HfRe2 has a band gap of 0 eV. It is a metal. Hf2Se3S and MnAs3H4S6N have band gaps of 1.35 and 2.08 eV, respectively. The band gap is 15.0 eV in H2, against 5.0 eV in C10H8. The band gap is 3.1 eV in Ba1.724H2.447Cl, against 2.5 eV in C14H14N2O2. C24H66N6O3Bi3I17 has a band gap of 1.59 eV. The valence and conduction bands of GdBrH2 are separated by 2.66 eV. The band gap of PdH is 0 eV, as it is metallic.